Some typical values of the bandgap are 3.51 eV for Cs2SnCl2.57Br3.43, 3.51 eV for CsNiCl₃, 2.53 eV for CsPbBr1.8Cl1.2 and 2.17 eV for Cs₅P₅Se₁₂.